Calcium diantimonide has no band gap: it is a metal.

E_g(zinc monoantimonide (ZnSb)) = 0.56 eV.

MnSb2Se4's band gap is 0.31 eV.

SbTa3 is a metallic conductor, and has no band gap.